Th2C3 is a metal, with no forbidden gap.

Take the forbidden gap of Ba2ThS6 to be 2.46 eV.

Pb3Th has no forbidden gap: it is a metal.

The forbidden gap of AuTh2 is 0 eV, as it is metallic.

ThGa2 has a forbidden gap of 0 eV. It is a metal.

What is the forbidden gap of ThNF? It is 3.0 eV.